E_g(Sn(IO3)4) = 3.96 eV.

The valence and conduction bands of SnS0.34Se1.66 are separated by about 1.41 eV.